AgLaSiS₄ (P21/c) is a wide-gap material whose band gap is 3.33 eV.

KLaTiO₄ is a wide-gap material whose band gap is 4.09 eV.

What is the band gap of lanthanum(III) fluoride? It is 9.7 eV.

Lanthanum metal is a metal ($E_g$ = 0 eV).